- W (Im-3m, 298 K): transverse speed of sound (experimental) 2.9 km/s
- SnO2 (P42/mnm): transverse speed of sound (experimental) 3.8 km/s
- NaAgGa6Te10 (R32, ceramic, filled beta-Mn type, NaAgGa6Te10 type, 298 K): transverse speed of sound (experimental) 1.6 km/s
- ZnFe2O4 (Fd-3m): transverse speed of sound (experimental) 3.4 km/s
- KF (Fm-3m, 298 K): transverse speed of sound (experimental) 2.6 km/s
- Nb2AlC (P63/mmc, by ultrasonic pulse echo, on a polycrystal): transverse speed of sound (experimental) 4.3 km/s
- CuCdInSe3 (F-43m, 295 K): transverse speed of sound (experimental) 1.8 km/s
- CaZn2Sb2 (P-3m1, polycrystal): transverse speed of sound (experimental) 2.1 km/s
- Be (P63/mmc, polycrystal): transverse speed of sound (experimental) 9 km/s
- Cu (Fm-3m, fcc): transverse speed of sound (experimental) 2.3 km/s
- La2.81Te4 (I-43d, 295 K): transverse speed of sound (experimental) 2 km/s
- Cu (Fm-3m, 298 K): transverse speed of sound (experimental) 2.3 km/s
- Tb (P63/mmc): transverse speed of sound (experimental) 1.7 km/s
- Fe0.91Ni0.09 (Im-3m, 300 K): transverse speed of sound (experimental) 2.9 km/s